{"formula": "Mn1.6Ga (P4/mmm, tetragonal, reduced-cell L1_0 type, 300 K)", "source": "lab-measured", "magnetic order": "ferrimagnetic"}
{"formula": "Cu4Er3Si4 (Immm, by neutron diffraction, on a powder)", "source": "lab-measured", "magnetic order": "antiferromagnetic"}
{"formula": "HgCr2S4 (Fd-3m, normal cubic spinel)", "source": "lab-measured", "magnetic order": "antiferromagnetic"}
{"formula": "EuAl2Si2 (P-3m1, in an A-type pattern, at 2 K, by magnetisation measurements, on a single crystal)", "source": "lab-measured", "magnetic order": "antiferromagnetic"}
{"formula": "Mn3Ga (P63/mmc, in a non-collinear pattern)", "source": "lab-measured", "magnetic order": "antiferromagnetic"}
{"formula": "CeMn2Ge2 (I4/mmm, of the Mn moments, in a conical, incommensurate structure, at 4 K, by neutron diffraction, on a powder, for Mn)", "source": "lab-measured", "magnetic order": "ferromagnetic"}
{"formula": "Cu3Gd3Sb4 (I-43d, of the Gd moments, by magnetisation and susceptibility, for Gd)", "source": "lab-measured", "magnetic order": "antiferromagnetic"}
{"formula": "YbTaO4 (P2/c, down to 0.1 K, by heat capacity, on a powder)", "source": "lab-measured", "magnetic order": "none"}
{"formula": "EuCd2Sb2 (P-3m1, trigonal layered, CaAl2Si2 type, 5 K)", "source": "lab-measured", "magnetic order": "antiferromagnetic"}
{"formula": "Fe3B7O13(OH) (R3c, powder, trigonal boracite, 1.8 K)", "source": "lab-measured", "magnetic order": "antiferromagnetic"}
{"formula": "Dy3Cu4Sn4 (Immm, by neutron diffraction, on a powder)", "source": "lab-measured", "magnetic order": "antiferromagnetic"}
{"formula": "CrP (Pnma)", "source": "lab-measured", "magnetic order": "none"}
{"formula": "TmTe (Fm-3m, in a type-II pattern)", "source": "lab-measured", "magnetic order": "antiferromagnetic"}
{"formula": "GdPtMg (P-62m, at low temperature)", "source": "lab-measured", "magnetic order": "ferromagnetic"}
{"formula": "Ti2CuS4 (Fd-3m, a Pauli paramagnet)", "source": "lab-measured", "magnetic order": "none"}
{"formula": "CeSnPt (P-62m, down to 2 K, by magnetic susceptibility)", "source": "lab-measured", "magnetic order": "none"}
{"formula": "Tb2Sn2O7 (Fd-3m, a non-collinear ordered spin ice, with k = 0, at 0.1 K, by neutron diffraction, on a powder)", "source": "lab-measured", "magnetic order": "ferromagnetic"}
{"formula": "Hg2Ru2O7 (Fd-3m, in a slightly distorted low-temperature phase, at 1.6 K, by nuclear magnetic resonance, on a powder)", "source": "lab-measured", "magnetic order": "antiferromagnetic"}
{"formula": "Ho (P63/mmc, in a commensurate conical pattern, at low temperature)", "source": "lab-measured", "magnetic order": "ferromagnetic"}
{"formula": "Mn4Al11 (P-1, down to 2 K, by magnetisation measurements, on single crystals)", "source": "lab-measured", "magnetic order": "antiferromagnetic"}
{"formula": "CoCr2O4 (Fd-3m, in a conical pattern, by neutron scattering, on a single crystal, at low temperature)", "source": "lab-measured", "magnetic order": "ferrimagnetic"}
{"formula": "Dy3Cu4Ge4 (Immm, by neutron diffraction, on a powder)", "source": "lab-measured", "magnetic order": "antiferromagnetic"}
{"formula": "Cs2AgF4 (Cmce, at 5 K, by SQUID magnetometry, on a powder)", "source": "lab-measured", "magnetic order": "ferromagnetic"}
{"formula": "K(CoS)2 (I4/mmm, by magnetometry, on a powder)", "source": "lab-measured", "magnetic order": "ferromagnetic"}